Bandgap
- MnZn(GeN2)2: 2.6 eV
- Ni3CuN: 0 eV
- Cu3N: 1.75 eV
- InN: 0.7 eV
- Li3N: 2.2 eV
- Ca5Bi2(NH)2: 0.94 eV